Ti0.9532V0.0468O2 is a wide-gap material. Its bandgap is 3.12 eV.

CeVO4's bandgap is 1.8 eV.

The bandgap of KVO3 is 3.1 eV.

For V3Ga, the bandgap is zero.